Ti2Co is a metal, with no bandgap. Sr2CoGe2S6O (Eg = 2.77 eV) is a semiconductor.